| Crystal | Forbidden gap (eV) |
|---|---|
| IrSiZr | 0 |
| Zr2Ir | 0 |
| IrSi3 | 0 |
| UIrGe | 0 |